What is the forbidden gap of Tl6SI4? It is 2.04 eV. Scandium iodate (Sc(IO3)3) is a wide-gap material. Its forbidden gap is 4.52 eV.